Table 5. Band gap of some solids
Material	Eg (eV)
bismuth selenide bromide	1.5
Ga2Se0.3Te2.7	1.15
Cd₃Se₃O₁₀	4.39
Fe0.17ZrSe2	0.43
Ag₂In₂GeSe₆	1.55
AgAlP₂Se₆	2.42